{"formula": "MnCl2 (R-3m, in a pattern not fully determined, by neutron diffraction, on a single crystal, at low temperature)", "source": "experimental", "magnetic order": "antiferromagnetic"}
{"formula": "Sr2NiTeO6 (C2/m, at 2 K, by magnetometry, on a nanocrystalline powder)", "source": "experimental", "magnetic order": "antiferromagnetic"}
{"formula": "PuSb (Fm-3m, by neutron diffraction, on a single crystal, at low temperature)", "source": "experimental", "magnetic order": "ferromagnetic"}
{"formula": "Ce2RhSi3 (P6/mmm, AlB2-derived hexagonal)", "source": "experimental", "magnetic order": "antiferromagnetic"}
{"formula": "TbB2C2 (P4/mbm, by neutron diffraction, on a single crystal, at low temperature)", "source": "experimental", "magnetic order": "antiferromagnetic"}
{"formula": "TbPdSn (Pnma, down to 4.2 K, by magnetic susceptibility)", "source": "experimental", "magnetic order": "antiferromagnetic"}
{"formula": "VCl2 (P-3m1, in a 120° pattern, by neutron scattering, at low temperature)", "source": "experimental", "magnetic order": "antiferromagnetic"}
{"formula": "VBr2 (P-3m1, in a 120° pattern, by neutron diffraction, at low temperature)", "source": "experimental", "magnetic order": "antiferromagnetic"}